Table 5. Band gap of some solids
Material	E_g (eV)
NbPbS3	0
PbFe12O19	2.3
PbSeO4	4.3
La2PbSe4	1.26
Pb0.975Na0.025Se0.5S0.25Te0.25	0.28
RbPb2Nb3O10	2.6